[experimental] Cu3BiS3 (P212121, film): temperature coefficient of the main absorption edge, 80 to 320 K: value = -0.5 meV/K